Table 6. Band gap of some solids
Material	Eg (eV)
Ga2Se0.3Te2.7	1.15
Cd0.97Be0.03Te	1.61
ruthenium ditelluride (RuTe2)	0.25
CsZnGdTe3	2.12
RuSb2Te	1.2
calcium monotelluride	4.1
silver aluminum telluride	2.27
CuSeTe	0
Ca2CdTeO6	3.9
nickel orthotellurate	2.6